What is the energy gap of LaGaS₂O? It is approximately 3.0 eV.

With an energy gap of about 1.65 eV, La₂SnSe₅ is a semiconductor.

LaVSb₃ is a metallic conductor, and has no energy gap.

The energy gap of La₃Sn₅ is 0 eV, as it is metallic.